Experimental results

| composition | refractive index, measured |
|---|---|
| Sr0.68Ca0.32SiO3 (C2/c, at 656 nm, least principal value) | 1.599 |
| Al0.66Ga0.34N (P63mc, at 632.8 nm, along c) | 2.211 |